formula, source, value [meV]
"Si (Fd-3m): Ground-state binding (ionization) energy of the substitutional In acceptor in Si, i.e. its level above the valence-band top, from the onset of continuum infrared absorption at liquid-helium temperature", experimental, 155.58
"GaN (P63mc, film): Ionisation energy of the sulfur donor in wurtzite GaN (depth of the level below the conduction band edge, positive downward), 48 +/- 10 meV, for dilute implanted S (peak electron density about 5e18 cm-3)", experimental, 48
"InP (F-43m): Binding energy of the Cd acceptor in InP: its level lies this far above the valence-band maximum (optical activation energy, dilute doping)", experimental, 58
"GaAs (F-43m, 4.2 K): Photon energy of the highest of three zero-phonon photoluminescence lines of W centres in GaAs, a weaker line assigned to an internal d-d transition between W states inside the band gap (not a level measured from a band edge)", experimental, 707
"C (P6/mmm, film, 5 layers, 30 K): Fermi level minus Dirac-point energy in graphene with 1.1 at.% N, about 90% of it substitutional (positive: electron doping; 0 in the undoped sample; ±10%)", experimental, 490
"GaP (F-43m): Ionisation energy of the deep O donor on the P site in GaP: depth of its (0/+) level below the conduction-band minimum, dilute limit", experimental, 893
"NiO (Fm-3m, 78 K): Ferromagnetic exchange constant J1 between nearest Ni neighbours (90° Ni-O-Ni path), fitted to spin waves at 78 K; energy J Si·Sj per pair with S = 1, negative favouring parallel spins", experimental, -1.37
"GaSb (F-43m): Photon energy of a new below-gap cathodoluminescence peak that appears in lightly Ru-doped GaSb, in which the 777 meV native-acceptor emission of undoped GaSb disappears (an emission line, not the band gap)", experimental, 767
"P (Cmce, nanostructure, 1 layer): Work function of the gold substrate minus that of a one-layer black phosphorus sheet lying on it (positive means the sheet's is lower); 514 ± 15 meV, against 693 meV for thick flakes, so the work function rises on thinning", experimental, 514
"InAs (P63mc, nanostructure, 10 K): Fundamental band gap of wurtzite InAs minus that of zinc blende InAs at 10 K; positive means the gap narrows on going from wurtzite to zinc blende", experimental, 60
"Y2O3 (Ia-3, powder): Activation energy for the thermal conversion of interstitial muonium (light analogue of interstitial hydrogen), interpreted as a move from the oxygen-bound donor site to the empty anion site with capture of an electron (uncertainty 10 meV)", experimental, 142
"MoWS4 (P-6m2, film, 7 layers): Approximate rise in the B-exciton absorption peak (near 2.1 eV) of a 6-8 layer Mo0.6W0.4S2 film on going from Mo and W clustered within the layers (ALD supercycle of 10 cycles, about 1.8 times the random share of like-metal neighbours) to randomly mixed (supercycle of 2). Positive means higher in the random alloy. The lowest (A) exciton, near 1.85 eV, showed no significant shift, and the authors could not exclude a small composition change as the cause", experimental, 20